Experiments find that KNbO3 (Amm2, along b) has a static permittivity of 34.

Experiments find that Cs2SnGeI6 (R3m) has a static permittivity of 28.

Experiments find that Al0.9B0.1N (P63mc, film, along c, 323 K) has a static permittivity of 12.

Experiments find that PbZr0.3Ti0.7O3 (P4mm, 298 K) has a static permittivity of 221.

Experiments find that Sr2MgGe2O7 (P-421m, polycrystal) has a static permittivity of 8.56.

Experiments find that Co2GeO4 (Fd-3m, polycrystal) has a static permittivity of 10.08.

Experiments find that CoTiO3 (R-3, ilmenite, along c, 300 K) has a static permittivity of 12.67.

Experiment gives CoO (Fm-3m, 295 K) a static permittivity of 14.8.